| Compound | $E_g$ (eV) |
|---|---|
| LiCu3TiTe4 | 1.34 |
| Li2CdSnSe4 | 2.2 |
| Li2MnO3 | 2.17 |
| Li0.062Ni0.938O | 3.89 |
| LiGa2Rh | 0 |
| LiGaGe2Se6 | 2.64 |
| LiInS2 | 3.57 |
| Li2SrSiS4 | 3.94 |
| Li0.5Zn0.5Ge1.5Ga0.5N3 | 3.27 |
| Li2CdGeS4 | 3.15 |